Cu2CdGeS0.8Se3.2
Band-gap energy: 1.45 eV

Cu0.68Ag0.3InTe2
Band-gap energy: 0.9 eV

BaCuTeF
Band-gap energy: 2.3 eV

Cu1.1Al0.9Se1.9
Band-gap energy: 2.61 eV